Measured properties

Task: give the experimental result for TlCu2Se2 (I4/mmm).
Answer: unit cell a = 3.852 Å

Q: What unit cell has been measured for Li2.4As0.4Se0.6 (Fm-3m)?
A: a = 6.077 Å.